Reported measurements

composition	electron mobility (experimental) [cm²/(V s)]
Bi8Se7 (P-3m1, polycrystal, Hall, 300 K)	33.08